The conduction band of C16H22Cl6F2N2Sn lies around 4.24 eV above its valence band.

Take the gap of Cs4PbCl6 to be 4.37 eV.

The gap in bismuth thiochloride (BiSCl) amounts to 1.89 eV.

The gap in Cs2PbI2Cl2 amounts to approximately 3.04 eV.

The conduction band of CuBiSCl2 lies around 1.44 eV above its valence band.

The conduction band of CsBa2SnS4Cl lies 2.6 eV above its valence band.